Table 9. Bandgap of some solids
Material	Eg (eV)
Hg3Mg5	0
magnesium metagermanate (MgGeO3)	5.68
magnesium molybdate (MgMoO4)	4.97
distrontium magnesium disilicate	7.0
Mg3Sb1.5Bi0.5	0.28
magnesium fluoride (MgF2)	12.2